Table 6. Bandgap of some solids
Material	$E_g$ (eV)
Sr2CeIrO6	0.3
Sr2GeSe4	2.0
SrPt2Sb2	0
SrZnGeS4	3.63
SrBi2Ta2O9	4.0
SrOs4As12	0
SrEr2S4	3.54
SrCdSnSe4	1.54
Sr2YTaO6	4.7
Sr5Ta4O15	4.75